| Material | Band gap (eV) |
|---|---|
| ZnSnO3 | 3.5 |
| Cu0.7Zn0.3 | 0 |
| Ce2Zn17 | 0 |
| Zn4B6O12Se | 4.42 |
| CeMgZn2 | 0 |
| Zn0.4Mg0.6WO4 | 4.76 |